Table 7. Band gap of some solids
Material	$E_g$ (eV)
KGaSnS4	2.1
KI	6.2
KBiP2S6	2.3
KCl	8.5
KBa2Ta3O10	3.5
K0.8Fe1.6Se2	0.5